Laboratory data

Ru (P63/mmc): Largest Ru fraction w at which the hcp solid solution Co(1-w)Ru(w) is still ferromagnetic; alloys richer in Ru than this (less than 64 at.% Co) are not ferromagnetic by measurement -> value 0.36 Ru atomic fraction